| Compound | E_g (eV) |
|---|---|
| Li2HgGeSe4 | 2.27 |
| YbCu2Ge2 | 0 |
| K4GeSe4 | 2.46 |
| IrGe | 0 |
| La2NiGe3 | 0 |
| lithium magnesium germanate | 5.47 |